What is the gap of URu₂Si₂? It has none, as it is a metal. Lu₂Si₂O₇ is an insulator with a gap of around 7.15 eV. Ta₅Si₃ has a gap of 0 eV. It is a metal. Take the gap of Ag₂BaSiS₄ to be 2.2 eV. GdCo₉Si₄ is a metal (E_g = 0 eV). With a gap of around 4.0 eV, BaMg₃SiN₄ is a wide-gap material.